When CaCrO3 (Pnma, powder) is measured, the unit cell is a = 5.322 Å.

Researchers measured BiOBr (P4/nmm, powder) and found that its unit cell is a = 3.929 Å, c = 8.115 Å.